For VRe₃, the bandgap is zero.

For lithium metavanadate (LiVO₃), Eg = 3.1 eV.